Pb2Pd(SeO3)2Cl2 has a 1.96 eV band gap.

Consider CuAlBr3Cl, which has a band gap of around 4.39 eV.

For RbPb2Cl2Br3, $E_g$ = 3.62 eV.

Take the band gap of CsSnBr0.99Cl2.01 to be about 2.42 eV.

The band gap is 3.33 eV in CsBa2GeS4Cl, against 2.41 eV in Hg3AsS4Cl.